| Compound | Band gap (eV) |
|---|---|
| Mo0.91W0.09Te2 | 0.98 |
| Pb2MoO5 | 4.25 |
| Hf3N4 | 1.8 |
| CaMg2AlN3 | 3.54 |
| Zr3N4 (I-43d) | 1.6 |
| FeC2(SN)2 | 3.2 |
| AlN | 6.2 |
| BaHfN2 | 2.17 |
| ZnGeN2 | 3.3 |
| CuNbN2 | 1.3 |